BaTeH2(OF2)2 is an insulator whose band gap is about 5.9 eV. For In2Mo6Te6, the band gap is zero. Cd0.2595Hg0.7405Te exhibits a band gap of about 0.16 eV. For PbGd2Te4, the band gap is 0.46 eV.